YFe₂SiC
Band gap: 0 eV

Cu₂PbSiS₄
Band gap: 1.69 eV

Na₄MgSi₂Se₆
Band gap: 2.85 eV

Si
Band gap: 1.12 eV

Mg₂SiO₄
Band gap: 8.7 eV

SiO₂
Band gap: 9.0 eV

GdSi₂
Band gap: 0 eV

BaGa₂SiS₆
Band gap: 3.75 eV

B₆Si
Band gap: 0.5 eV

MnSiN₂
Band gap: 3.5 eV